It takes approximately 3.67 eV to lift an electron across the band gap of La₄Ge₃S₆O₆.

The band gap in LaOMnAs amounts to 1.07 eV.

The band gap of lanthanum diantimonide is 0 eV, as it is metallic.

LaFePO is a metal (Eg = 0 eV).

The accepted value for the band gap of lanthanum lutetium oxide (LaLuO₃) is 5.6 eV.

LaFe₄Sb₁₂ has no band gap: it is a metal.

The conduction band of KCuLa₂S₆ lies around 2.4 eV above its valence band.

LaOCuSe has a band gap of around 2.8 eV.

The band gap of La₂SnSe₅ is 1.65 eV.

The accepted value for the band gap of CuLaPbS₃ is 1.5 eV.